Band gap
- SrTb₂S₄: 2.88 eV
- Sr(ZnN)₂: 1.6 eV